The conduction band of Zn0.76Ga0.24N0.24O0.76 lies about 2.83 eV above its valence band.

Another example is Li₃CaMnN₃, with a band gap of 1.19 eV.

Ca₃N₂ is a semiconductor with a band gap of about 1.55 eV.

How wide is the band gap in CaZn₂N₂? It's about 1.9 eV.

TaON (P21/c) is a semiconductor. Its band gap is 2.4 eV.

How wide is the band gap in CH₆BF₄N₃? It's about 6.42 eV.